Going from AgBi(PS3)2 to CsYbZnS3, the bandgap rises from 1.7 eV to 2.61 eV.

SrHgSnS4 is a semiconductor whose bandgap is 2.72 eV.

LiLa3GeS7 exhibits a bandgap of around 3.02 eV.